Ti0.95Sb0.05O2 (E_g = 3.1 eV) is a wide-gap material.

CsSc(SeO3)2 (E_g = 5.2 eV) is an insulator.

With a band gap of 2.06 eV, Bi2Pd(SeO3)4 is a semiconductor.

E_g(Pb2WO5 (C2/m)) = 3.9 eV.

E_g(CuGa0.3Al0.7O2) = 2.1 eV.

The valence and conduction bands of Ba2La2Zn(WO6)2 are separated by 3.75 eV.

Sr2ZnO2Cl2 is a wide-gap material whose band gap is 3.66 eV.

Ti0.9688V0.0312O2 is a wide-gap material. Its band gap is approximately 3.22 eV.

For BeO, the band gap is 10.6 eV.

LiNb3O8's band gap is about 3.71 eV.